Band-gap energy
- KHfCuSe3: 1.3 eV
- CuSe3Br: 2.0 eV
- SrCu2O2: 3.3 eV
- LiCu3TiS4: 2.23 eV
- NdCuO2: 3.14 eV
- Cu2CdGeS3.2Se0.8: 1.88 eV
- Cu6Ge6O24H12: 3.76 eV
- Cu0.59Ga0.575Ge0.42S2: 2.41 eV
- Ti0.995Cu0.005O2: 3.17 eV
- copper cadmium germanium sulfide: 2.05 eV